The bandgap is 0.21 eV for GeBi4Te7, 1.36 eV for GeS0.46Se0.54, 0 eV for NbGe2 and 2.62 eV for Nd4(GeS4)3.